Going from Hf3Fe(CuS4)2 to AsSBr, the bandgap rises from 0.22 eV to 2.5 eV.

Ti5S is a metallic conductor, and has no bandgap.

Palladium disulfide (PdS2) and thallium tetrathiophosphate (Tl3PS4) have bandgaps of 0.7 and 2.2 eV, respectively.

The bandgap is 3.61 eV in CuBS2, against 3.02 eV in CsGaSnS4.

RbCuZrS3 exhibits a bandgap of about 1.44 eV.

K2Sn2S8's bandgap is 2.16 eV.

The valence and conduction bands of Li2TeS3 are separated by approximately 1.95 eV.